Laboratory data

Researchers measured EuZn2P2 (P-3m1, at 10 K and 300 K, by Mössbauer spectroscopy, on crushed single crystals) and found that its lanthanide valence is 2.